Bandgap
- Cd0.2945Hg0.7055Te: 0.22 eV
- Cd0.2595Hg0.7405Te: 0.16 eV
- UTeO: 0 eV
- Cd3In2Te6: 1.16 eV